Te₂V₂O₉'s band gap is approximately 2.0 eV. V₁₁Ge₈ has no band gap: it is a metal.